Values from experiment

[measured] MnV2O4 (Fd-3m, polycrystal): Cu content x in Mn1-xCuxV2O4 (Cu replacing Mn; series studied from x = 0 to 0.1) at which the low-temperature structural transition of MnV2O4 is no longer observed; the lattice shrinks and the magnetic transition temperature falls as x rises: value = 0.1 Cu atoms per formula unit